tin diselenide
Band gap: 1.0 eV

Zn0.12Mn0.88Ga2Se4
Band gap: 2.65 eV

AgBiSeO
Band gap: 0.95 eV

cadmium selenide
Band gap: 1.74 eV